CsAgCdS₂
Energy gap: 2.42 eV

HfS1.6Se0.4
Energy gap: 1.73 eV

La₅Cu₆O₄S₇
Energy gap: 2.0 eV

boron sulfide (B₂S₃)
Energy gap: 3.7 eV